Measured properties

By experiment, one obtains for C2H8Cl2N4O2Zn (P-1) a unit cell of a = 6.275 Å, b = 6.835 Å.

Measurements on NaC6O3NH6S (P21/c, 120 K) yield a unit cell of 10.87 Å³ per atom.

By experiment, one obtains for GdMoB4 (Pbam) a unit cell of a = 6.053 Å, b = 11.7 Å, c = 3.635 Å.

By experiment, one obtains for CaLi2Sn (Fm-3m) a unit cell of a = 6.935 Å.

By experiment, one obtains for Zr0.925Ti0.075O2 (P21/c) a unit cell of a = 5.136 Å, b = 5.18 Å, c = 5.317 Å.

By experiment, one obtains for CoH8C3N2O6 (P212121, 290 K) a unit cell of a = 7.336 Å, b = 7.934 Å, c = 13.87 Å, 10.09 Å³ per atom.

Measurements on C4H3O2N2F (P21/c, 293 K) yield a unit cell of 10.05 Å³ per atom.

Measurements on K2Cr3Cl2F6 (P21/c, 293 K) yield a unit cell of 17.41 Å³ per atom.